Laboratory data

Measurements on KNaS (Pnma) yield a unit cell of a = 7.815 Å, b = 4.597 Å, c = 8.329 Å. Measurements on BaBAsO5 (P31) yield a unit cell of a = 7.267 Å, c = 7.106 Å. By experiment, one obtains for ErNb6Sn5 (R-3m, 293 K) a unit cell of a = 5.773 Å, c = 51.05 Å, 20.46 Å³ per atom. Measurements on Ba4Ta2O9 (P63/m) yield a unit cell of a = 6.189 Å, c = 16.128 Å, 17.83 Å³ per atom. By experiment, one obtains for LaBO3 (P21/m) a unit cell of a = 6.348 Å, b = 5.084 Å, c = 4.186 Å. By experiment, one obtains for NdAl5Ni2 (Immm, polycrystal) a unit cell of c = 9.569 Å. Measurements on CuH8C6IN2 (P21/c, 298 K) yield a unit cell of 11.53 Å³ per atom. By experiment, one obtains for Li1.2Nb0.2Mn0.6O2 (Fm-3m, powder, cation-disordered rocksalt) a unit cell of a = 4.178 Å. By experiment, one obtains for Mn3O4 (I41/amd, powder, 10 K) a unit cell of a = 5.757 Å, c = 9.424 Å. Measurements on Sr2LiCoN2 (P42/mnm, 293 K) yield a unit cell of a = 5.424 Å, c = 7.307 Å. Measurements on C6H11O10N9 (P21, 173 K) yield a unit cell of 9.90 Å³ per atom. Measurements on Li2TiO3 (Fm-3m) yield a unit cell of a = 4.146 Å. Measurements on NbCoGa (P63/mmc) yield a unit cell of c = 7.979 Å. By experiment, one obtains for Sc2Si2Pt3 (Pbam, 298 K) a unit cell of a = 6.349 Å, b = 8.68 Å, c = 4.032 Å, 15.87 Å³ per atom. By experiment, one obtains for C29H20BNO2 (P-1, 293 K) a unit cell of 10.27 Å³ per atom. Measurements on Cs2WCl6 (Fm-3m, 293 K) yield a unit cell of a = 10.245 Å, 29.87 Å³ per atom. Measurements on ZrGe3C2N2O9 (Pc) yield a unit cell of 16.99 Å³ per atom. Measurements on LiAlTe2 (I-42d) yield a unit cell of a = 6.351 Å, c = 11.691 Å. Measurements on Sb2S3 (Pnma) yield a unit cell of a = 11.28 Å, b = 3.83 Å, c = 11.2 Å, 24.19 Å³ per atom. Measurements on CeCdAsO (P4/nmm) yield a unit cell of a = 4.185 Å, c = 9.159 Å, 20.05 Å³ per atom. Measurements on MgTi2(PO5)2 (P21/c, powder) yield a unit cell of a = 7.367 Å, b = 7.385 Å, c = 7.373 Å. By experiment, one obtains for ThPd2Pb (Fm-3m) a unit cell of a = 6.88 Å. Measurements on BaTiO3 (R3m) yield a unit cell of a = 5.654 Å, c = 6.954 Å, 12.83 Å³ per atom. Measurements on Bi1.75Sb0.25S3 (Pnma) yield a unit cell of a = 11.24 Å, b = 3.95 Å, c = 11.14 Å. Measurements on Mg0.964Fe0.036B2 (P6/mmm, 295 K) yield a unit cell of a = 3.082 Å, c = 3.515 Å. Measurements on BaSm2PdO5 (P4/mbm) yield a unit cell of a = 6.667 Å, c = 5.88 Å, 14.52 Å³ per atom. Measurements on Th2N2S (P-3m1) yield a unit cell of a = 4.008 Å, c = 6.92 Å. Measurements on Bi4Te3.168S2.832 (R-3m, 293 K) yield a unit cell of c = 29.44 Å. Measurements on RbCeTe2 (R-3m, powder) yield a unit cell of a = 4.656 Å. By experiment, one obtains for Fe3Co3Ni4 (Fm-3m) a unit cell of a = 3.58 Å. By experiment, one obtains for BaZr0.1Hf0.1Sn0.1Ti0.1Ce0.1Y0.1Sm0.1In0.1Zn0.1Yb0.1O2.7 (Pm-3m, cubic perovskite, 300 K) a unit cell of a = 4.256 Å. By experiment, one obtains for Fe2CuO4 (Fd-3m, powder, 298 K) a unit cell of a = 8.405 Å.